Take the band gap of Gd2SeO2 to be around 3.6 eV. Eu3Ag2Ge2Se8 is a semiconductor. Its band gap is 2.0 eV. Consider AgAlP2Se6, which has a band gap of approximately 2.42 eV. Pb0.94Sn0.06Se0.94Te0.06 is a narrow-gap material with a band gap of around 0.16 eV.